Reported measurements

formula	ordered moment (experimental) [μB]
Fe3PO4O3 (R3m, at 4.5 K, by neutron diffraction, on a powder, for Fe)	4.14
CoRh2O4 (Fd-3m, at 4 K, by neutron diffraction, on a powder, for Co)	3.11
FeCl2 (R-3m, for Fe)	4.5
Nd(MnGe)2 (I4/mmm, for Mn, 2 K)	2.7
CsCo2Se2 (I4/mmm, for Co)	0.52
CuCr2Se4 (Fd-3m, for Cr)	2.81
LiCoF4 (P21/c, powder, for Co, 2 K)	3.62
NdP (Fm-3m, by neutron diffraction, on a powder, for Nd)	1.83